The conduction band of HgGaInS4 lies around 2.41 eV above its valence band.

The bandgap of TlInGe2Se6 is 2.38 eV.

Sr2InSbO6 possesses a bandgap of approximately 4.2 eV.

The valence and conduction bands of Ga0.51In0.49P are separated by about 1.9 eV.